Na₃InP₂ is a semiconductor whose band gap is approximately 1.37 eV. Take the band gap of Cs₄GeP₄S₁₂ to be approximately 3.1 eV. What is the band gap of PRhTa? It has none, as it is a metal. LaZn₃P₃ is a narrow-gap material. Its band gap is 0.4 eV.